La2MoO6 has a wider bandgap (3.65 eV) than dilanthanum tritelluride (La2Te3) (1.4 eV). La2NiGe3 is a metallic conductor, and has no bandgap. Lanthanum monosulfide (LaS) is a metal ($E_g$ = 0 eV).